{"formula": "TiC (Fm-3m, 1580 K): Regular-solution parameter a0 of rock-salt TiC(1-x)O(x), where the excess Gibbs energy of mixing from TiC and TiO is a0*x*(1-x) per mole of formula units (negative means mixing is favoured); derived from a measured equilibrium of TiC0.67O0.33 (x = 0.33) with Ti3O5 and 0.9 atm CO at 1580 K", "source": "lab-measured", "value [kJ/mol]": -32.3}